NiTi has a band gap of 0 eV. It is a metal.

Another example is Dy4Ti(SeO)4, with a band gap of 0.31 eV.

What is the band gap of titanium mononitride (TiN)? It has none, as it is a metal.

Ti0.995Cu0.005O2 is a wide-gap material whose band gap is 3.17 eV.

What is the band gap of Sr0.95La0.05TiO3? It is around 3.02 eV.

La5Ti2CuS5O7 is a semiconductor whose band gap is approximately 1.9 eV.